Pb (Fm-3m, 0 K) was studied experimentally, and its shear modulus equals 11.26 GPa.
CrCoNi (Fm-3m) was studied experimentally, and its shear modulus equals 91 GPa.
Eu2ZnSb2 (P63/mmc, ceramic, hexagonal, Zn site half occupied) was studied experimentally, and its shear modulus equals 23.1 GPa.
Ti (P63/mmc, 298 K) was studied experimentally, and its shear modulus equals 44.7 GPa.
Pt (Fm-3m, 300 K) was studied experimentally, and its shear modulus equals 63.7 GPa.
V2AlC (P63/mmc, polycrystal) was studied experimentally, and its shear modulus equals 116 GPa.
V (Im-3m) was studied experimentally, and its shear modulus equals 47.85 GPa.
As measured, Lu2SiO5 (C2/c, polycrystal, 295 K) is found to have a shear modulus of 71 GPa.
Ni3.04Al0.88Ta0.08 (Pm-3m, 5 K) was studied experimentally, and its shear modulus equals 82.8 GPa.
ZrFe2 (Fd-3m, polycrystal) was studied experimentally, and its shear modulus equals 73.9 GPa.
As measured, V15Fe (Im-3m) is found to have a shear modulus of 51.7 GPa.
As measured, Zr (P63/mmc) is found to have a shear modulus of 36.4 GPa.
As measured, Sm2Zr2O7 (Fd-3m) is found to have a shear modulus of 91 GPa.
UO2 (Fm-3m) was studied experimentally, and its shear modulus equals 83 GPa.
As measured, Mn3Al2(SiO4)3 (Ia-3d) is found to have a shear modulus of 96.3 GPa.
FeSi (P213) was studied experimentally, and its shear modulus equals 116.5 GPa.
As measured, AlNi (Pm-3m, polycrystal, 295 K) is found to have a shear modulus of 71.5 GPa.
As measured, UN (Fm-3m, polycrystal) is found to have a shear modulus of 109 GPa.
As measured, Mg2Si0.3Sn0.6925Bi0.0075 (Fm-3m, doped, cubic antifluorite, 300 K) is found to have a shear modulus of 32.7 GPa.
Li (Im-3m) was studied experimentally, and its shear modulus equals 4.4 GPa.
As measured, Ca(HO)2 (P-3m1) is found to have a shear modulus of 21.2 GPa.
As measured, MgSiO3 (Pbca, 295 K) is found to have a shear modulus of 75.7 GPa.
As measured, ReB2 (P63/mmc, hexagonal ReB2 type, 295 K) is found to have a shear modulus of 273 GPa.
As measured, MgO (Fm-3m) is found to have a shear modulus of 131 GPa.
ZnSb (Pbca, polycrystal, 295 K) was studied experimentally, and its shear modulus equals 30.6 GPa.
As measured, CrB2 (P6/mmm, 300 K) is found to have a shear modulus of 175 GPa.
As measured, LiF (Fm-3m, 298 K) is found to have a shear modulus of 49.1 GPa.
As measured, Sb2Te3 (R-3m, polycrystal, 300 K) is found to have a shear modulus of 18 GPa.
CsCaF3 (Pm-3m) was studied experimentally, and its shear modulus equals 30.6 GPa.
BN (F-43m, ceramic, zincblende) was studied experimentally, and its shear modulus equals 410 GPa.
Ti2SnC (P63/mmc) was studied experimentally, and its shear modulus equals 83.9 GPa.
Mg2Ge (Fm-3m) was studied experimentally, and its shear modulus equals 46.9 GPa.